Task: give the experimental result for EuCuAs (P63/mmc).
Answer: unit cell a = 4.25 Å, c = 8.27 Å

Task: give the experimental result for Ce16Au3Al10 (P-62m, hexagonal La16Al13 type, Au/Al mixing).
Answer: unit cell a = 8.97 Å, c = 10.99 Å

Task: give the experimental result for NaB11H12C (Pca21).
Answer: unit cell a = 9.78 Å, b = 9.63 Å, c = 10.09 Å, 9.5 Å³ per atom

Task: give the experimental result for Ni2SiO4 (Pnma, olivine, Pbnm setting, 300 K).
Answer: unit cell a = 4.73 Å, b = 10.13 Å, c = 5.92 Å

Q: What unit cell has been measured for HgH4C4(NCl)2 (P21/m)?
A: a = 3.82 Å, b = 13.17 Å, c = 7.08 Å.

Q: What unit cell has been measured for Zr6NiBi2 (P-62m, polycrystal)?
A: a = 7.83 Å, c = 3.72 Å.

Q: What unit cell has been measured for C13H10N4O5 (C2, 120 K)?
A: 9.9 Å³ per atom.

Task: give the experimental result for YbS (Fm-3m, polycrystal, 300 K).
Answer: unit cell a = 5.69 Å